{"formula": "InAs (F-43m, film, 10 K): Average spin magnetic moment per Fe atom at 10 K in a 10 T field, with 5% of In replaced by Fe (ferromagnetic and paramagnetic regions together)", "source": "measured", "value [muB per Fe atom]": 1.6}
{"formula": "FeGe (P213, film, 70 nm, 5 K): Saturation moment per Fe atom at 5 K of a 70 nm FeGe(111) film on Si(111) under slight biaxial tension in the (111) plane, not the (001) plane, with its out-of-plane spacing about 0.2% smaller than in the bulk; the moment agrees with the unstrained bulk value", "source": "measured", "value [muB per Fe atom]": 0.982}
{"formula": "AlVFe2 (Fm-3m, polycrystal, 2 K): Saturation moment at 2 K of Al-deficient Fe2VAl0.95 (nominal), in which excess Fe and V atoms fill about 5% of the Al sites as Fe-on-Al and V-on-Al antisites. It is the bulk moment averaged over all Fe atoms, not the moment of one antisite; stoichiometric Fe2VAl is non-magnetic", "source": "measured", "value [muB per Fe atom]": 0.12}